Table 7. Band gap of some solids
Material	$E_g$ (eV)
LaTaO2N	1.9
Hf3N4	1.8
CaZn2N2	1.9
Si3N4	5.05
(NH4)2PtI6	1.36
Ca6Sb0.94Bi1.06N2	1.1
Al23O27N5	6.2
C30H38N2O2S2	2.52
CuNi(CN)4	2.7
BaMg3SiN4	4.0